Cu0.65Ga0.615Ge0.375S2 possesses a gap of 2.36 eV.

For BaGa2SiS6, the gap is 3.75 eV.

Ga0.832In0.168As0.134Sb0.866 is characterized by a gap of 0.56 eV.

Ga3Zr is metallic, so its gap is 0 eV.

The gap of NdGa2 is 0 eV, as it is metallic.

FeSi4P4 possesses a gap of around 1.18 eV.

What is the gap of iron monoboride? It has none, as it is a metal.

Iron tetraphosphide (FeP4) possesses a gap of approximately 0.32 eV.

Fe3Th7 is a metallic conductor, and has no gap.

The gap of Ba2FeBiS5 is about 1.28 eV.